It takes 1.65 eV to lift an electron across the bandgap of ThSeO. What is the bandgap of Cu₂BaSiSe₄? It is about 2.62 eV. For SnS0.3Se0.7, Eg = 0.91 eV. CsCu₅Se₃ is characterized by a bandgap of 1.4 eV. It takes 1.2 eV to lift an electron across the bandgap of diantimony triselenide (Sb₂Se₃). BaPd(SeO₃)₂ exhibits a bandgap of 2.15 eV.